The band gap of AsP is 0.23 eV.

Take the band gap of Tl2Sn(AsS3)2 to be around 1.68 eV.

How wide is the band gap in RhAsS? It's about 1.2 eV.

How wide is the band gap in trizinc diarsenide (Zn3As2)? It's 0.93 eV.